The band gap is 3.0 eV in Cu0.11Li0.89GaO2, against 1.99 eV in In0.4Ga1.6HgSe4. It takes approximately 0.4 eV to lift an electron across the band gap of Ga0.6In0.4Sb. LiGaTe2 exhibits a band gap of about 2.31 eV. For Ga1.4In0.6O3, E_g = 3.98 eV. What is the band gap of CuGa0.95In0.05S2? It is approximately 2.41 eV.